Laboratory data

- TaTiNbVCrSe5S5 (P-3m1): unit cell (lab-measured) a = 3.435 Å, c = 5.945 Å
- K3DySi2O7 (P63/mcm): unit cell (lab-measured) a = 9.867 Å, c = 14.357 Å, 15.52 Å³ per atom
- MnPd (Pm-3m): unit cell (lab-measured) a = 3.15 Å, 15.63 Å³ per atom
- PbSbO2Cl (Cmcm): unit cell (lab-measured) a = 5.603 Å, b = 12.245 Å, c = 5.448 Å
- MnPt5As (P4/mmm, tetragonal MgPt5As-type, 300 K): unit cell (lab-measured) a = 3.931 Å, c = 7.092 Å
- KNaTe (Pnma, powder): unit cell (lab-measured) a = 8.521 Å
- K0.4Sr0.6Fe2As2 (I4/mmm, tetragonal ThCr2Si2 type): unit cell (lab-measured) a = 3.89 Å, c = 12.948 Å
- Tm2SO2 (P-3m1): unit cell (lab-measured) a = 3.747 Å, c = 6.538 Å, 15.90 Å³ per atom
- Al2SiO4F1.42(OH)0.58 (Pnma, orthorhombic topaz, Pbnm setting): unit cell (lab-measured) a = 4.662 Å, b = 8.823 Å, c = 8.387 Å
- NbAlRu2 (Fm-3m, powder, 295 K): unit cell (lab-measured) a = 6.15 Å
- KNbTeO6 (Fd-3m): unit cell (lab-measured) a = 10.226 Å
- PbSn0.25Ti0.75O3 (P4mm): unit cell (lab-measured) a = 3.956 Å, c = 4.095 Å
- Ag2Se (P212121, 290 K): unit cell (lab-measured) a = 4.336 Å, b = 7.07 Å, c = 7.774 Å, 19.86 Å³ per atom
- CeNiSn (Pnma): unit cell (lab-measured) a = 7.54 Å, b = 4.602 Å, c = 7.614 Å
- NpCo2 (Fd-3m): unit cell (lab-measured) a = 7.043 Å, 14.56 Å³ per atom
- BaLiH3 (Pm-3m, powder, 298 K): unit cell (lab-measured) a = 4.026 Å
- NdMgPb (I4/mmm, powder, 295 K): unit cell (lab-measured) a = 4.51 Å, c = 16.259 Å
- TbRu4P12 (Im-3, powder): unit cell (lab-measured) a = 8.034 Å
- PrFe4P12 (Im-3): unit cell (lab-measured) a = 7.813 Å, 14.03 Å³ per atom
- C9H5ClNO2 (P21, 160 K): unit cell (lab-measured) 10.53 Å³ per atom
- ReOF4 (C2/c): unit cell (lab-measured) a = 19.01 Å, b = 5.57 Å, c = 14.72 Å
- TiH3CO5 (Cmce): unit cell (lab-measured) a = 15.494 Å, b = 10.491 Å, c = 9.7 Å, 9.85 Å³ per atom
- BaZr2F10 (C2/c): unit cell (lab-measured) 14.96 Å³ per atom
- SrFCl0.5Br0.5 (P4/nmm): unit cell (lab-measured) a = 4.161 Å